Cs3Sb2Br9
Band-gap energy: 2.36 eV

CsMoO3(IO3)
Band-gap energy: 3.1 eV

Cs2FeP2Se6
Band-gap energy: 2.02 eV

CsGdZnS3
Band-gap energy: 3.7 eV